formula & method & unit cell \\
\hline
Eu2Ir2O7 (Fd-3m, powder, cubic pyrochlore, 150 K) & experiment & a = 10.3 Å \\
CaS (Fm-3m, film) & experiment & a = 5.7 Å \\
KCuO2 (Cmcm) & experiment & a = 4.37 Å, b = 11.75 Å, c = 5.42 Å, 17.4 Å³ per atom \\
CuH16Cl2O16 (P21/c, 273 K) & experiment & 9.9 Å³ per atom \\
UP2H2CO9 (Pna21, 193 K) & experiment & a = 18.76 Å, b = 7.91 Å, c = 5.44 Å, 13.5 Å³ per atom \\
Ca5Ge3H (I4/mcm) & experiment & a = 7.72 Å, c = 14.66 Å \\
TiInPd2 (Fm-3m) & experiment & a = 6.37 Å \\
CeS (Fm-3m) & experiment & a = 5.78 Å, 24.1 Å³ per atom \\